Values from experiment

compound & method & value [GPa] \\
\hline
AlN (P63mc, Knoop): Knoop hardness of AlN after conversion from wurtzite to rocksalt, at loads of 25-50 g (approximate; twice that of wurtzite AlN) & experiment & 30 \\